Band gap
- Bi3Te: 0 eV
- Ba5In4Te4S7: 2.13 eV
- Tl5Te3: 0 eV
- Ga2Te3: 1.1 eV